compound, source, superconducting temperature [K]
LiPd2Ge (Fm-3m), measured, 1.96
ZrN (Fm-3m), measured, 10